Cu2Lu
Gap: 0 eV

lutetia (Lu2O3)
Gap: 5.5 eV